Band gap
- HgSO₄: 4.13 eV
- Te₂V₂O₉: 2.0 eV